The band gap of cobalt aluminide is 0 eV, as it is metallic.

Ti2Co is a metal ($E_g$ = 0 eV).

C2CoTh is a metallic conductor, and has no band gap.

Cobalt diselenide is metallic, so its band gap is 0 eV.

Dicobalt boride is metallic, so its band gap is 0 eV.

Sr2CoGe2S6O is a semiconductor. Its band gap is 2.77 eV.

The band gap of Co3Sn2S2 is 0 eV, as it is metallic.

CoNi2S4 is a metal ($E_g$ = 0 eV).

For CoSc, the band gap is zero.

Consider cobalt orthogermanate, which has a band gap of approximately 3.16 eV.